sodium antimonide (Na3Sb)
Band-gap energy: 1.1 eV

Na8Sn2(Ge2S6)2
Band-gap energy: 2.06 eV

sodium
Band-gap energy: 0 eV

NaSnP
Band-gap energy: 0.95 eV